| Material | Eg (eV) |
|---|---|
| BaSrInO3F | 4.08 |
| BaGdCuSe3 | 1.96 |
| BaHf0.54Zr0.46S3 | 1.94 |
| BaAl2O4 | 5.8 |